Laboratory data

BaFe2S3 (Cmcm, at 4 K, by neutron diffraction, on a powder, for Fe) | measured | ordered moment 1.2 μB
Ba2NiOsO6 (Fm-3m, powder, for Ni, 5 K) | measured | ordered moment 2.13 μB
MnCu2SnS4 (I-42m, for Mn, 2 K) | measured | ordered moment 4.28 μB
CeS (Fm-3m, for Ce) | measured | ordered moment 0.57 μB
ErMn6Ge6 (P6/mmm, for Mn, 2 K) | measured | ordered moment 2.03 μB
DyVO3 (Pnma, for Dy, 6 K) | measured | ordered moment 7.8 μB
CoC2(SN)2 (C2/m, powder, for Co, 1.5 K) | measured | ordered moment 3.02 μB
Fe (Fm-3m, nanostructure, for Fe) | measured | ordered moment 0.7 μB